Values from experiment

composition, source, value [eV]
"ZnTe (F-43m, film): Bowing parameter b of the direct band gap of ZnTe(1-x)S(x) across the composition range, in Eg(x) = (1-x)Eg(ZnTe) + x Eg(ZnS) - b x(1-x); positive b means the gap lies below the linear average", experimental, 3
"SrO (Fm-3m): Photon energy of the lowest Pb2+ excitation band (A band, 6s2 1S0 to 6s6p 3P1) in Pb-activated SrO, with Pb as a luminescent dopant on the Sr site (amount not stated). It is a dopant transition lying below the host's absorption edge, not the host's band gap", experimental, 3.5
ZnSe (F-43m): Depth of the second donor level (+/2+) of the Zn interstitial in ZnSe below the conduction band edge (positive means below the edge); experimental estimate, experimental, 0.9
"SrTiO3 (Pm-3m): Approximate increase of the direct band gap of SrTiO3 on doping with 0.7 wt% Nb (doped minus undoped crystal; positive means wider), the same from 10 to 300 K", experimental, 0.03
"LiCSN (Pnma, polycrystal): Migration enthalpy of a Li vacancy in anhydrous LiSCN (a barrier, positive; not a formation energy), from a cube-root-law fit to conductivity measured up to 261 °C with a constant defect interaction", experimental, 0.8
"Fe (Im-3m, powder): Interaction (binding) energy of a pair of Re atoms in bcc Fe with 3 at.% Re (positive = repulsive), for an atomic distribution frozen in at about 700 K", experimental, 0.0165
"LiGaS2 (Pna21): Photon energy of the below-gap excitation band of sulfur vacancies (F-centres) in vacuum-annealed LiGaS2, the same for the emissions from both inequivalent S sites", experimental, 3.4
"C4H4N8 (P21/c): Optical band gap (UV-vis absorption edge) of the 4,4'-azo-1,2,4-triazole isomer of C4H4N8 at ambient pressure and room temperature, the starting point of a compression run in which it widens to 3.63 eV at 5.2 GPa", experimental, 3.46